Band-gap energy
- Cs₂In₂Cl₆: 3.0 eV
- Cs3Sb0.96Bi1.04Cl9: 2.83 eV
- Cs3Bi0.8Sb1.2Br9: 2.45 eV
- CsSnBr0.99Cl2.01: 2.42 eV
- CsBiC₄: 0 eV
- Cs₂ZnGe₃Te₈: 1.07 eV
- Cs3Sb1.48Bi0.52Cl9: 2.83 eV
- CsAgCdS₂: 2.42 eV
- CaCsFe₄As₄: 0 eV
- CsZnLaTe₃: 2.12 eV